The band gap of CsAgTeS₃ is approximately 2.4 eV.

The accepted value for the band gap of Pb0.85Sn0.15Te is 0.11 eV.

Cd0.9Zn0.1Te has a band gap of 1.57 eV.

With a band gap of approximately 0.22 eV, Bi₂Te₂S is a narrow-gap material.

It takes about 0.76 eV to lift an electron across the band gap of SnSe0.9Te0.1.

With a band gap of around 1.4 eV, CuTeCl is a semiconductor.